Table 1. Band gap of some solids
Material	Eg (eV)
Sr(SbO3)2	5.0
Sr2FeGe2S6O	2.24
Sr1.31Pb0.69GeSe4	1.65
Sr2MnGe2OS6	3.2